What is the bandgap of Rb2Hg3Sn2S8? It is 2.4 eV. K3Rb3Zn4Sn3Se13 is a semiconductor with a bandgap of approximately 2.6 eV. RbSb and rubidium hexabromotellurate (Rb2TeBr6) have bandgaps of 0.88 and 2.19 eV, respectively. The bandgap of rubidium graphite is 0 eV, as it is metallic. With a bandgap of 3.26 eV, RbGaGeS4 is a wide-gap material. RbPb2Nb3O10 and Rb7Sb3Cl16 have bandgaps of 2.6 and 3.27 eV, respectively. RbAgSe4 is known to have a bandgap of 1.58 eV. Consider Rb2Sn2S8, which has a bandgap of 2.16 eV.